Potassium chlorate (KClO3) is an insulator whose band gap is 8.0 eV.

Bi4B2O9 is a wide-gap material whose band gap is approximately 3.02 eV.

The conduction band of beryllia lies around 10.6 eV above its valence band.

The conduction band of Pb5(VO4)3Cl lies 2.99 eV above its valence band.

Cobalt(II) iodate is known to have a band gap of 3.7 eV.

Cadmium telluromolybdate (CdMoTeO6) exhibits a band gap of 3.59 eV.

The band gap of lithium bismuthate (1.63 eV) is narrower than that of KTa0.5Nb0.5O3 (3.6 eV).

The band gap is 5.96 eV in Gd3Ga3Al2O12, against 2.61 eV in Na3BiO4.